The band gap is 7.0 eV in ZnF₂, against 1.07 eV in SrFBiS₂.